Take the bandgap of Nd4(GeS4)3 to be 2.62 eV. How wide is the bandgap in Mg2Ge0.8Si0.2? It's 0.71 eV. URhGe is metallic, so its bandgap is 0 eV. Ti3GeC2 is a metallic conductor, and has no bandgap.